Laboratory data

In the laboratory, CaF2 (Fm-3m, at room temperature, on a single crystal) shows an elastic constant C12 of 44.5 GPa. According to lab measurements, AlPO4 (P3121) has an elastic constant C12 of 9 GPa. In the laboratory, Dy2Ti2O7 (Fd-3m) shows an elastic constant C12 of 122.1 GPa. In the laboratory, BaF2 (Fm-3m) shows an elastic constant C12 of 40 GPa. According to lab measurements, Ca (Fm-3m) has an elastic constant C12 of 18.2 GPa. In the laboratory, K (Im-3m) shows an elastic constant C12 of 3.2 GPa. According to lab measurements, BP (F-43m) has an elastic constant C12 of 83 GPa. In the laboratory, MgZn2 (P63/mmc) shows an elastic constant C12 of 45.5 GPa. According to lab measurements, GeO2 (P3221) has an elastic constant C12 of 22 GPa. In the laboratory, SF6 (Im-3m, 221 K) shows an elastic constant C12 of 2.22 GPa. In the laboratory, ZnSb (Pbca, 300 K) shows an elastic constant C12 of 32.9 GPa. In the laboratory, Nb0.63Mo0.37 (Im-3m, 298 K) shows an elastic constant C12 of 142.9 GPa. In the laboratory, CO (P63/mmc, 62 K) shows an elastic constant C12 of 1.212 GPa. According to lab measurements, FeSi (P213, 6.5 K) has an elastic constant C12 of 105.8 GPa. In the laboratory, HgTe (F-43m) shows an elastic constant C12 of 41.5 GPa. In the laboratory, NaF (Fm-3m, 300 K) shows an elastic constant C12 of 24.59 GPa. In the laboratory, YCu (Pm-3m, 300 K) shows an elastic constant C12 of 48.4 GPa. In the laboratory, Ni3Fe (Pm-3m) shows an elastic constant C12 of 153.8 GPa. According to lab measurements, CuAu (Fm-3m) has an elastic constant C12 of 150.3 GPa. According to lab measurements, NaF (Fm-3m, 300 K) has an elastic constant C12 of 24.3 GPa. In the laboratory, Ni (Fm-3m) shows an elastic constant C12 of 150 GPa. In the laboratory, BaTiO3 (P4mm) shows an elastic constant C12 of 179 GPa. According to lab measurements, CsBr (Pm-3m, 4.2 K) has an elastic constant C12 of 10.35 GPa. According to lab measurements, Mg2SiO4 (Imma) has an elastic constant C12 of 75 GPa. According to lab measurements, Mg0.98Mn0.02O2H2 (P-3m1, brucite, trigonal, 300 K) has an elastic constant C12 of 43.3 GPa. In the laboratory, Be (P63/mmc, 300 K) shows an elastic constant C12 of 26.8 GPa. In the laboratory, SrClF (P4/nmm) shows an elastic constant C12 of 29.6 GPa. In the laboratory, KRbCl2 (Fm-3m, 300 K) shows an elastic constant C12 of 8 GPa. In the laboratory, Ge3Pb5O11 (P3, 298 K) shows an elastic constant C12 of 25.7 GPa. According to lab measurements, Rb2SnBr6 (Fm-3m) has an elastic constant C12 of 10.4 GPa. In the laboratory, CaWO4 (I41/a, 1.5 K) shows an elastic constant C12 of 65.2 GPa. In the laboratory, SiO2 (P3121) shows an elastic constant C12 of 7 GPa.